YPtIn has no gap: it is a metal.

How wide is the gap in caesium lithium yttrium chloride (Cs2LiYCl6)? It's 7.5 eV.

For Ir2Y, the gap is zero.

Another example is YCrB4, with a gap of 0.2 eV.

The gap in YVO3 amounts to 1.7 eV.

Tl3Y has no gap: it is a metal.